LuNiAl has no energy gap: it is a metal. What is the energy gap of LuCo3B2? It has none, as it is a metal. LuPd3 has no energy gap: it is a metal. Lutetium manganite (LuMnO3) exhibits an energy gap of 1.1 eV.